Table 7. Bandgap of some solids
Material	Eg (eV)
CuGa₃S₅	2.4
GaV₄Se₈	0.17
Zn₃Ga₂Te₆	1.53
BaGa₂GeSe₆	2.22
Li₂Ga₂GeS₆	3.51
TiGa₃	0